The conduction band of Rb2Sn4S9 lies around 2.56 eV above its valence band.

For MgSn(OH)6, Eg = 4.09 eV.